Measured properties

- Co3(SnS)2 (R-3m, powder): Ferromagnetic Curie temperature with 20% of the Sn replaced by In (Co3Sn1.6In0.4S2), against 175 K undoped: value (lab-measured) 135 K
- Sr2Mn3(AsO)2 (I4/mmm, powder): Antiferromagnetic ordering temperature, k = (1/2 1/2 0), of the Mn in the MnO2 layers with all As replaced by Sb (Sr2Mn3Sb2O2); in Sr2Mn3As2O2 these Mn show only two-dimensional correlations, below 75 K: value (lab-measured) 65 K
- SbSI (Pnma): Approximate ferroelectric Curie temperature with 10% of Sb replaced by Bi, down from about 300 K in pure SbSI: value (lab-measured) 150 K
- V3O5 (C2/c, film): Lowering (positive means lower) of the I2/c to P2/c metal-insulator transition temperature, from about 417 K in a polycrystalline V3O5 film on c-cut sapphire to about 404 K in a more compressed one on r-cut sapphire, whose (001) spacing is 2.1% smaller, (100) spacing 0.71% smaller and (010) spacing 0.03% larger. The strain is inhomogeneous, not a defined biaxial one, and the authors say microstructure may also contribute: value (lab-measured) 14 K
- NbB2 (P6/mmm, polycrystal): Superconducting transition temperature (midpoint of the resistive drop) of NbB2 with 50% of the Nb replaced by Mo; pure NbB2 showed no superconductivity: value (lab-measured) 5.25 K
- TiAlCo2 (Fm-3m, polycrystal): Ferromagnetic Curie temperature of Co2TiAl with half of the Ti replaced by Cr (Co2Ti0.5Cr0.5Al), up from about 120 K reported for pure Co2TiAl: value (lab-measured) 445 K
- CrSBr (Pmmn): Neel temperature (A-type antiferromagnetic order, ferromagnetic layers coupled antiferromagnetically along c) of bulk CrSBr, the thick limit for few-layer sheets: value (lab-measured) 132 K
- Cr2CdS4 (Fd-3m): Exchange coupling constant J/kB between Cr spins (S = 3/2) in ferromagnetic CdCr2S4, derived from the Curie-Weiss temperature; positive favours parallel spins (the source does not say whether the pair energy is written with J or 2J): value (lab-measured) 11.8 K
- Sm2MnNiO6 (P21/c, film): Ferromagnetic Curie temperature of a film with 5% Ni/Mn antisite disorder (Ni and Mn swapped; share of Ni-Ni neighbours by EXAFS, 50% being random); the best-ordered reference, falling to 140.1 K at 19% and 128.5 K at 47%: value (lab-measured) 150.1 K
- LaGaO3 (Pnma): Temperature of the orthorhombic (Pbnm) to rhombohedral (R-3c) structural transition when all La is replaced by Ce (CeGaO3), up from 418-423 K in undoped LaGaO3: value (lab-measured) 1228 K
- U(CoGe)2 (I4/mmm, polycrystal): Temperature (±5 K) below which UCo2Ge2 with 50% of the Co replaced by Cu changes from ferromagnetic to type-I antiferromagnetic order, k = (0,0,1), with uranium moments along c: value (lab-measured) 94 K
- NiPS3 (C2/m, nanostructure, 1 layer): Upper magnetic transition temperature of monolayer NiPS3, assigned to a Berezinskii-Kosterlitz-Thouless transition from the paramagnet to a quasi-long-range-ordered antiferromagnetic phase; below the bulk Néel temperature of about 155 K: value (lab-measured) 124 K
- MnAl (P4/mmm, powder): Neel temperature (antiferromagnetic to paramagnetic, approximate) of nearly stoichiometric, well-ordered L10 MnAl, whose ferromagnetic (001) Mn planes order antiferromagnetically along c: value (lab-measured) 570 K
- CoPt3 (Pm-3m): Magnetic ordering temperature at the multicritical point that closes the long-range ferromagnetic region of L1_2-ordered Co1-xFexPt3, with about 55% of the Co replaced by Fe (x about 0.55). Below this Fe content the compounds are ferromagnetic with re-entrant spin-glass phases at low temperature; above it a spin glass follows. The value is the approximate temperature itself, not a shift: value (lab-measured) 120 K
- EuO (Fm-3m, film, 1.5 nm): Ferromagnetic Curie temperature of an unstrained (0.0% mismatch) 1.5 nm (001) EuO film, the reference for a film of the same thickness under +1.0% biaxial tensile strain: value (lab-measured) 56 K
- Mn(BiTe2)2 (R-3m, film, 3 layers): Néel temperature of a three-septuple-layer MnBi2Te4 flake, uncompensated A-type antiferromagnetic order (24.5 K for a 25-layer flake): value (lab-measured) 22.1 K
- MnNiSb (F-43m, polycrystal): Antiferromagnetic Néel temperature with 97% of the Ni in NiMnSb replaced by Cu: value (lab-measured) 54 K
- MnS2 (Pa-3): Neel temperature of MnS2, at which a first-order transition takes the paramagnet to collinear type-III antiferromagnetic order on the fcc Mn lattice on cooling: value (lab-measured) 48 K
- EuS (Fm-3m, film, 5 nm, (001) face): Ferromagnetic Curie temperature of a 5 nm thick (001) EuS film (the source quotes 16.8 K for bulk EuS): value (lab-measured) 15.4 K
- Tl(FeSe)2 (I4/mmm): Curie temperature (mainly ferromagnetic order, easy axis c) of TlCu1.84Fe0.16Se2, where Cu replaces 92% of the Fe: value (lab-measured) 65 K
- LaGaO3 (Pnma, powder): Temperature of the first-order orthorhombic (Pbnm) to rhombohedral (R-3c) transition of LaGaO3 with no Al (0.25% Eu), the starting point of a series in which replacing Ga by Al lowers it: value (lab-measured) 430.1 K
- SrFeO3 (Pm-3m): Néel temperature of helical antiferromagnetic order in Mn-free SrFeO3, the unchanged end of the SrFe1-yMnyO3 series (y = 0): value (lab-measured) 134 K
- Zr(Fe2Si)2 (P42/mnm, polycrystal): Neel temperature of long-range antiferromagnetic (spin-density-wave) order at ambient pressure with 12% of the Si replaced by Ge, ZrFe4(Si0.88Ge0.12)2; unsubstituted ZrFe4Si2 has only short-range order at about 6 K: value (lab-measured) 11.4 K
- EuO (Fm-3m): Ferromagnetic Curie temperature of Eu1-xBaxO with x = 0.074 of the Eu replaced by Ba (pure EuO: 69 K): value (lab-measured) 58.5 K
- GaN (P63mc): Temperature at which wurtzite GaN transforms to the rocksalt structure on heating under a pressure of 42 GPa: value (lab-measured) 1420 K
- ZrO2 (P42/nmc, polycrystal): Tetragonal-monoclinic equilibrium temperature T0 of ZrO2 with 2 mol% GdO1.5 (2% of Zr replaced by Gd), taken as the midpoint of the DTA onsets on heating (1075 K) and cooling (1003 K). The tetragonal phase is favoured above T0; Gd lowers it from 1367 K in undoped ZrO2: value (lab-measured) 1039 K
- LaFeAsO (P4/nmm): Antiferromagnetic spin-density-wave ordering temperature at 2.6 GPa of nearly hydrostatic pressure, lowered from about 134 K near ambient pressure: value (lab-measured) 80 K
- Fe3Ge (Pm-3m): Ferromagnetic Curie temperature of the Ni-rich face-centred cubic (Cu3Au-type) alloy (Fe1-xNix)3Ge at x = 0.8, with 80% of the Fe replaced by Ni; down from 420 K at x = 0.6: value (lab-measured) 320 K
- Co (Fm-3m): Ferromagnetic Curie temperature of the disordered fcc Co-Pt solid solution with 75 at.% Pt, down from 1388 K in pure fcc Co: value (lab-measured) 468 K
- InSb (F-43m, film): Ferromagnetic Curie temperature of InSb with 12% of the In replaced by Fe: value (lab-measured) 250 K
- FeSe (P63/mmc, nanostructure, 2.9 nm): Néel temperature of hexagonal NiAs-type FeSe (Fe/Se = 0.98, free-standing nanosheets 2.9 nm thick): the Fe spins order antiferromagnetically below it: value (lab-measured) 553 K
- GeO2 (P42/mnm): Temperature at ambient pressure above which rutile-type GeO2 transforms to the α-quartz-type (P3121/P3221) structure: value (lab-measured) 1281 K